compound, source, unit cell
"C8H10O (P-1, 100 K)", measured, 8.65 Å³ per atom
La0.9Sr0.1TiO3 (Pnma), measured, c = 5.592 Å
"Bi2WO6 (Pca21, 296 K)", measured, "a = 5.434 Å, b = 16.432 Å, c = 5.456 Å, 13.53 Å³ per atom"
CrHg5O6 (C2/c), measured, 17.91 Å³ per atom